With a band gap of 3.21 eV, GdCrO3 is a wide-gap material. The band gap of CoTa2O6 is 3.22 eV. MgWO4 is a wide-gap material whose band gap is 4.06 eV. SbTaO4 has a wider band gap (3.7 eV) than Cr2O3 (3.4 eV). MnO2 (β) is known to have a band gap of about 0.26 eV.